Some typical values of the band-gap energy are 0 eV for LuPd3, 0.2 eV for PdSe, 0 eV for Pd3B, 0 eV for BiPdTe, 0 eV for PdCrO2 and 0 eV for UPd2Sn.